The accepted value for the band gap of tricesium bismuthide is about 0.5 eV.

The band gap of Cs2SnCl4.25Br1.75 is 3.77 eV.

How wide is the band gap in CsPb2Cl0.93Br4.07? It's around 3.88 eV.

Cs2InAgBr6 has a band gap of 2.36 eV.